Values from experiment

[measured] In4Te3 (Pnnm): band gap = 0.46 eV
[measured] Ca2ZnN2 (I4/mmm, powder, crystalline Ca2ZnN2): band gap = 1.6 eV
[measured] HgGa2S4 (I-4): band gap = 2.84 eV
[measured] NiO (Fm-3m, film, spectral photoconductivity): band gap = 3.65 eV
[measured] La4Ge3S6O6 (R-3, powder, rhombohedral, hexagonal setting, UV-Vis diffuse reflectance, 300 K): band gap = 3.67 eV
[measured] Ni3V2O8 (Cmce, Kagome staircase, optical absorption, 300 K): band gap = 2.29 eV
[measured] SrCd2P2 (P-3m1, a direct gap, at 298 K, by photoluminescence, on a powder): band gap = 1.29 eV
[measured] SrO (Fm-3m): band gap = 5.7 eV
[measured] SnSe (Pnma, optical absorption edge, 300 K): band gap = 0.91 eV
[measured] SnO2 (P42/mnm, film, spectroscopic ellipsometry): band gap = 3.81 eV
[measured] Zn2PN3 (Cmc21, powder, N K-edge X-ray emission and absorption spectroscopy): band gap = 4.2 eV
[measured] ScV0.3P0.7O4 (I41/amd, diffuse reflectance, 295 K): band gap = 3.94 eV
[measured] Mg0.04Zn0.96O (P63mc, UV-vis transmission, 300 K): band gap = 3.36 eV
[measured] CuAlSe2 (I-42d, diffuse reflectance): band gap = 2.61 eV
[measured] Ti0.988Nb0.012O2 (I41/amd, doped, anatase, spectroscopic ellipsometry): band gap = 3.15 eV
[measured] MgZn3Te4 (F-43m, UV-vis-NIR transmittance): band gap = 2.4 eV
[measured] Cs2Nb4O11 (Pnna, orthorhombic antiferroelectric low-temperature phase, spectroscopic ellipsometry, 300 K): band gap = 3.55 eV
[measured] Sn1.01In0.01Ga0.01Te (Fm-3m, doped, cubic rock salt, FTIR diffuse reflectance, 300 K): band gap = 0.22 eV
[measured] SrTiN2 (P4/nmm, polycrystal, optical absorption edge (diffuse reflectance)): band gap = 1.63 eV
[measured] CsCuZrS3 (Cmcm, diffuse reflectance): band gap = 1.42 eV
[measured] Mg0.44Zn0.56O (P63mc, wurtzite, steady-state photocapacitance): band gap = 4.17 eV
[measured] GaSb (F-43m, film, zincblende, FTIR absorption spectroscopy with Varshni fit, 0 K): band gap = 0.81 eV
[measured] ZnSe0.91Te0.09 (F-43m, optical absorption edge, 295 K): band gap = 2.42 eV
[measured] LaOBr (P4/nmm, powder, diffuse reflectance): band gap = 5.35 eV